Band gap
- Ca3Fe2Cl2O5: 2.08 eV
- Cs3Bi2I6Cl3: 2.07 eV
- AgCl: 3.2 eV
- Cs2PbI2Cl2: 3.04 eV
- RbCl: 8.29 eV
- CdCl2: 6.4 eV